For Te2I, $E_g$ = 0.69 eV.

Take the band gap of CoTeO4 to be about 2.42 eV.

Cd0.2595Hg0.7405Te has a 0.16 eV band gap.

Pr2TeO2 has a 2.6 eV band gap.

What is the band gap of NbTe4? It has none, as it is a metal.

ZnGa2Te4 is known to have a band gap of 1.35 eV.

Ga2Te3 is a semiconductor whose band gap is 1.1 eV.

Cu0.68Ag0.3InTe2 ($E_g$ = 0.9 eV) is a semiconductor.

It takes approximately 1.4 eV to lift an electron across the band gap of CdSe0.4Te0.6.

The valence and conduction bands of CuTeCl are separated by 1.4 eV.